BaCdGeSe4
Bandgap: 1.77 eV

CdCr2S4
Bandgap: 1.6 eV

CdGa2O4
Bandgap: 3.5 eV

Cd0.908Zn0.092Te
Bandgap: 1.56 eV

CdP2
Bandgap: 2.02 eV

Hg0.316Cd0.684Se
Bandgap: 1.03 eV

CdSb
Bandgap: 0.45 eV

CdTe
Bandgap: 1.48 eV

Cd3P2
Bandgap: 0.55 eV

CdLa2O2Se2
Bandgap: 3.3 eV